Measured properties

## K3Yb(PO4)2 (P21/m, powder, 1.8 K)
Measured results
saturation moment per atom: 0.13 μB

## UCu2Si2 (I4/mmm, 4.2 K)
Measured results
saturation moment per atom: 0.31 μB

## LaCoAsO (P4/nmm, ceramic)
Measured results
saturation moment per atom: 0.12 μB

## Cr2CdSe4 (Fd-3m, powder)
Measured results
saturation moment per atom: 0.86 μB

## HoMn6Sn6 (P6/mmm, powder, 4.2 K)
Measured results
saturation moment per atom: 0.25 μB

## Fe3NiN (Pm-3m, powder)
Measured results
saturation moment per atom: 1.4 μB

## YCo5 (P6/mmm)
Measured results
saturation moment per atom: 1.4 μB

## SrFe0.5Co0.5O3 (Pm-3m)
Measured results
saturation moment per atom: 0.6 μB

## Mn2IrSn (I-4m2, inverse tetragonal Heusler, 1.8 K)
Measured results
saturation moment per atom: 0.38 μB

## Ca3Co1.03Mn0.97O6 (R-3c, along c)
Measured results
saturation moment per atom: 0.7 μB

## YCo4Si (P6/mmm, 5 K)
Measured results
saturation moment per atom: 0.45 μB

## Lu2Mn2O7 (Fd-3m, powder, 5 K)
Measured results
saturation moment per atom: 0.47 μB